Table 5. Forbidden gap of some solids
Material	E_g (eV)
CsCuZrS₃	1.42
Na₂CuSbS₃	1.8
LiIn₂CuSe₄	1.5
CeInCu₂	0
Cu1.93Zn0.98Si1.03Se4	2.22
CuNb₃O₈	1.3